C (diamond) has a band gap of around 5.47 eV.

What is the band gap of ScC? It has none, as it is a metal.

What is the band gap of Na2HC3N3O3? It is approximately 5.06 eV.

Ti2SC is a metallic conductor, and has no band gap.